E_g(CuH₃C₄IN) = 2.28 eV. Ag0.65Bi0.45I2 exhibits a forbidden gap of 1.5 eV. C₂H₈CdI₂N₄S₂ (E_g = 3.83 eV) is a wide-gap material. LiI exhibits a forbidden gap of about 6.1 eV. The conduction band of Ce₃I(SiS₄)₂ lies approximately 2.92 eV above its valence band. Cs₂TiI₂Br₄ possesses a forbidden gap of approximately 1.38 eV. BiI₃'s forbidden gap is around 1.7 eV. LaOI is a wide-gap material whose forbidden gap is around 4.82 eV. TlPb₂Br₃I₂ (E_g = 2.53 eV) is a semiconductor. CrI₃ has a forbidden gap of 1.2 eV.